The forbidden gap is 0 eV for Nb₆C₅, 0 eV for Th₂C₃, 1.91 eV for C₈H₂₂N₂OBi₂I₈, 1.78 eV for C₂₂H₁₄ (P-1), 0.81 eV for C₂₈H₂₀F₄N₆, 0 eV for YRu₂B₂C, 5.1 eV for C₄H₁₀N₂O₄, 2.49 eV for C₇H₈N₂O₂, 0 eV for C₂RhU₂ and 0 eV for TmNi₂B₂C.